The band-gap energy is 0.1 eV for CeRu₄As₁₂, 0.06 eV for CeFe₂Al₁₀, 2.82 eV for Ce₃Br(SiS₄)₂, 0 eV for CeRh, 0 eV for CePt₃Si and 0.6 eV for CeSbSe₂O.